The valence and conduction bands of Bi2Mo0.94W0.06O6 are separated by approximately 2.56 eV.

MoAs₂ has no energy gap: it is a metal.